Values from experiment

AuGa (Pnma) by measurement -> superconducting temperature 1.2 K
Ti3Ir (Pm-3n, by magnetisation, on a polycrystal) by measurement -> superconducting temperature 4.3 K
Ba2Y(CuO2)4 (Cmmm, from the diamagnetic onset, on a polycrystal) by measurement -> superconducting temperature 81.2 K
YFe2Ge2 (I4/mmm, roughly, the onset of the bulk transition, by heat capacity, on a polycrystal) by measurement -> superconducting temperature 1.1 K
KOs2O6 (Fd-3m, by heat-relaxation calorimetry, on a single crystal) by measurement -> superconducting temperature 9.6 K
ZrIr2 (Fd-3m, from the electrical resistivity, on a polycrystal) by measurement -> superconducting temperature 4 K
SrAlGe (P-6m2, by magnetisation and specific heat, on an arc-melted polycrystal) by measurement -> superconducting temperature 6.7 K
Nb3Au (Pm-3n) by measurement -> superconducting temperature 11.5 K
Mo5SiB2 (I4/mcm) by measurement -> superconducting temperature 5.8 K
HfN (Fm-3m) by measurement -> superconducting temperature 9.18 K
LaRu4P12 (Im-3) by measurement -> superconducting temperature 7.2 K
NbSe2 (P63/mmc, by electrical resistivity, on a single crystal) by measurement -> superconducting temperature 7.25 K
Cu2Sb (P4/nmm, roughly) by measurement -> superconducting temperature 0.085 K
PtTe (R-3m, by resistivity, susceptibility and heat capacity, on single crystals) by measurement -> superconducting temperature 0.57 K
ScS (Fm-3m, by specific heat, on a polycrystal) by measurement -> superconducting temperature 4.8 K
YbC6 (P63/mmc) by measurement -> superconducting temperature 6.5 K
Ga (C2/c, from the heat capacity, on a sample frozen from supercooled liquid) by measurement -> superconducting temperature 6.04 K
LaNiC2 (Amm2, roughly, by heat capacity and magnetisation, on a single crystal) by measurement -> superconducting temperature 2.7 K
Ba4Si23 (Pm-3n, from the specific heat, on a polycrystal) by measurement -> superconducting temperature 8.1 K
BMo2 (I4/mcm) by measurement -> superconducting temperature 5.07 K
SrNi2As2 (I4/mmm, from the heat capacity, on a single crystal) by measurement -> superconducting temperature 0.62 K
Nb5GaSn2 (I4/mcm, on a single crystal) by measurement -> superconducting temperature 1.75 K
Au2Pb (Pbcn, by heat capacity, on a single crystal) by measurement -> superconducting temperature 1.19 K
Ir4Lu5Si10 (P4/mbm, within a charge-density-wave state) by measurement -> superconducting temperature 3.8 K
BCMo2 (Cmcm, roughly, by magnetisation, on a polycrystal) by measurement -> superconducting temperature 7.2 K
Al2NpPd5 (I4/mmm) by measurement -> superconducting temperature 4.9 K
Ga2SnTa5 (I4/mcm, on a single crystal) by measurement -> superconducting temperature 1.8 K
La3Ni2B2N3 (I4/mmm, the lower end of 12–13 K) by measurement -> superconducting temperature 12 K
Ru7B3 (P63mc, by resistivity and AC susceptibility, on a polycrystal) by measurement -> superconducting temperature 3.3 K
La3In (Pm-3m, roughly, at the onset, by magnetic susceptibility, on a single crystal) by measurement -> superconducting temperature 9.4 K
Ir3Si5Y2 (Ibam, roughly, by susceptibility and heat capacity, on a polycrystal) by measurement -> superconducting temperature 2.9 K
LaB2Pt2C (I4/mmm) by measurement -> superconducting temperature 10.5 K